[measured] GaN (P63mc, film): Out-of-plane strain along [11-20] of GaN compressed in the (11-20) plane by -4.01e-4 along [1-100] and -9.05e-4 along [0001]; positive is tensile (uncertainty 0.8e-4): value = 4.32 1e-4 strain